Bi12TiO20 ($E_g$ = 3.1 eV) is a wide-gap material. For Ca3SiO, the band gap is approximately 0.87 eV. Calcium pyroantimonate (Ca2Sb2O7) is known to have a band gap of 4.02 eV. K0.8Ti1.73Li0.27O4 is characterized by a band gap of 3.79 eV.